Table 6. Band gap of some solids
Material	Eg (eV)
CeBRh3	0
CeRuSi3	0